Band gap
- KAgCdS2: 1.92 eV
- AgIn5S8: 1.8 eV
- AgSb0.3Bi2.7S5: 0.6 eV
- AgAlS2: 3.13 eV
- CsAgCl2: 4.17 eV
- Ag2SO3: 3.31 eV
- NbAgSe2O7: 3.12 eV
- Ba2MnO2Ag1.86Se2: 1.18 eV
- Li0.5Ag0.5GaSe2: 2.2 eV
- KAg3Se2: 1.0 eV